For LaFS0.11Se0.89, the gap is approximately 2.23 eV.

The gap in LaVO4 amounts to around 3.5 eV.

Consider BaLa4Ti4O15, which has a gap of 3.85 eV.

What is the gap of LaNi9Si4? It has none, as it is a metal.